SiC (F-43m, 6-layer polytype, powder, 1505 K): Pressure at which rocksalt SiC formed from zinc-blende SiC under laser heating to about 1505 K (forward transition, kinetically hindered) by measurement -> value 66.6 GPa
CdSe (P63mc, nanostructure): Bulk modulus of CdSe in the high-pressure rocksalt phase instead of wurtzite (absolute value); a rough linear-compressibility estimate that combines EXAFS on nanocrystals with earlier bulk diffraction data by measurement -> value 66.3 GPa
LaVO4 (I41/amd, nanostructure): Approximate pressure at which zircon-type LaVO4 nanorods transform irreversibly to the monazite structure under hydrostatic compression (not biaxial strain); positive pressure is compressive by measurement -> value 5 GPa
Ba2N (R-3m, powder, 295 K): Pressure at which Ba2N transforms on compression at room temperature from the anti-CdCl2 structure (R-3m) to the anti-CdI2 structure (P-3m1), with no pressure medium by measurement -> value 2 GPa
SrTe (Fm-3m): Pressure at which SrTe transforms from rocksalt (B1) to the CsCl type (B2, Pm-3m) on compression; rocksalt is the stable phase below it by measurement -> value 12 GPa
Fe3S (I-4, powder): magnetic to nonmagnetic state by measurement -> value 18 GPa
AlP (F-43m): Pressure at which zinc-blende AlP transforms to its high-pressure phase under compression by measurement -> value 14 GPa
Ti3Al (P63/mmc): Slope of the basal-plane stress against strain along [0001], tension positive, with the basal plane held fixed (elastic constant C13); positive means that a free basal plane contracts when c is stretched by measurement -> value 62.6 GPa